Table 4. Forbidden gap of some solids
Material	E_g (eV)
AgBi2	0
AgTlSe2	0.72
Ag1.5Cu1.5PS4	2.37
Ag2SO4	3.86
AgAlTe2	2.27
Cs2AgTlBr6	0.95